| Material | $E_g$ (eV) |
|---|---|
| UPt2 | 0 |
| UCoGa5 | 0 |
| UAs2 | 0 |
| UIrGe | 0 |